Bismuth nickelate is a semiconductor. Its forbidden gap is around 1.1 eV.

Strontium hexaaluminate (SrAl₁₂O₁₉) is an insulator with a forbidden gap of approximately 7.6 eV.

What is the forbidden gap of Ga1.8In0.2O3? It is about 4.36 eV.

For K₂Ce(PO₄)₂, the forbidden gap is 2.46 eV.

Disodium molybdate is a wide-gap material whose forbidden gap is approximately 4.57 eV.

Take the forbidden gap of silver indium oxide to be 1.92 eV.